With a band gap of approximately 2.75 eV, BiOBr is a semiconductor.

Cs2Au2Br6 has a band gap of about 1.6 eV.

Pb3Se2Br2's band gap is 1.48 eV.

For RbBr, E_g = 7.4 eV.

For CuAlBr4, the band gap is around 4.39 eV.

TlBr is a semiconductor with a band gap of around 2.68 eV.

E_g(CsPbBr2.4Cl0.6) = 2.41 eV.

NaBr has a 7.5 eV band gap.

CuSe3Br's band gap is 2.0 eV.

Another example is CsPb2Br5, with a band gap of approximately 3.4 eV.